Table 9. Gap of some solids
Material	Eg (eV)
TbV₂BiO₈	2.62
Lu0.5Tb0.5VO4	3.0